Ag2In2GeSe6 is characterized by an energy gap of 1.55 eV. With an energy gap of 2.86 eV, lithium indium diselenide is a semiconductor.